Measured properties

composition & method & value [muB] \\
\hline
Fe3Pt (Pm-3m, 300 K): Net spin moment of ferromagnetic L12-ordered Fe3Pt at 300 K in a 1 T field, per Fe atom with all of it assigned to Fe and the orbital part excluded; not the low-temperature saturation value & experiment & 2.056 \\